With a band gap of 1.7 eV, Th3N4 is a semiconductor.

ThAsSe is a metallic conductor, and has no band gap.

Pt3Th7 is metallic, so its band gap is 0 eV.

ThNi5 is a metal, with no band gap.

Th3Al2 has a band gap of 0 eV. It is a metal.

The band gap of ThS is 0 eV, as it is metallic.